Laboratory data

Q: What band topology has been measured for LaSb (Fm-3m, at 30 K, by angle-resolved photoemission, on a single crystal)?
A: trivial.

Q: What band topology has been measured for NbAs (I41md, a Weyl semimetal, by angle-resolved photoemission)?
A: touching.